How wide is the band gap in RbCdCO₃F? It's 5.35 eV. Potassium tetratitanate (K₂Ti₄O₉) is a wide-gap material with a band gap of 3.54 eV. Eg(FeAgO₂) = 1.82 eV. LaZrO₂N has a band gap of 2.8 eV. The accepted value for the band gap of sodium iridate (Na₂IrO₃) is approximately 0.42 eV. Niobium dioxide is known to have a band gap of 0.88 eV.